The gap is 3.28 eV for dysprosium chromite (DyCrO3), 1.69 eV for CeV2BiO8, 2.26 eV for NdCuTeO, 3.9 eV for SrGeOS2, 3.15 eV for Ca2GeGa2S6O, 3.24 eV for Bi2O2(OH)(NO3), 9.0 eV for Al2O3 (sapphire), 3.45 eV for YSeBO2, 1.8 eV for cerium(III) vanadate (CeVO4) and 1.8 eV for cobalt sesquioxide.